The band gap is 1.81 eV for Bi4ClI3O4, 2.6 eV for GdV2BiO8, 2.59 eV for Bi4MoWO12 and 3.46 eV for CaBi2Nb2O9.